For diytterbium trisulfide (Yb2S3), the band gap is approximately 2.38 eV. For Cu2HgGeS4, the band gap is approximately 1.6 eV. Pb10Ag3Sb11S28 ($E_g$ = 1.39 eV) is a semiconductor. The conduction band of CsLaGeS4 lies around 3.6 eV above its valence band.